The valence and conduction bands of K2Ce(PO4)2 are separated by approximately 2.46 eV. It takes around 3.21 eV to lift an electron across the bandgap of GdCrO3. Going from Fe10Ti10O35 to Ba3LaNb3O12, the bandgap rises from 2.5 eV to 4.07 eV. NaBi(WO4)2 exhibits a bandgap of about 3.47 eV. Zn0.76Ga0.24N0.24O0.76's bandgap is around 2.83 eV.